Measured properties

composition, source, value [muB per metal atom]
"Mn2AlB2 (Cmmm, powder, 2 K): Saturation magnetization at 2 K, averaged per Mn or Fe atom, with 50% of the Mn in Mn2AlB2 replaced by Fe", experimental, 0.454
"Mn2AlB2 (Cmmm, powder, 8 K): Antiferromagnetic component of the canted ordered moment, averaged over the mixed Mn/Fe site, with 81% of the Mn in Mn2AlB2 replaced by Fe", experimental, 0.24
"Mn2AlB2 (Cmmm, powder, 2 K): Saturation magnetization at 2 K, averaged per Mn or Fe atom, with 70% of the Mn in Mn2AlB2 replaced by Fe", experimental, 0.7
"Mn2AlB2 (Cmmm, powder, 2 K): Saturation magnetization at 2 K, averaged per Mn or Fe atom, with 81% of the Mn in Mn2AlB2 replaced by Fe", experimental, 1.12